Band gap
- Ta3Ir: 0 eV
- tantalum disilicide (TaSi2): 0 eV
- CaTa4O11: 4.4 eV
- tantalum nickel sulfide: 0.27 eV
- LaTa3O9: 3.87 eV
- Ta2AlC: 0 eV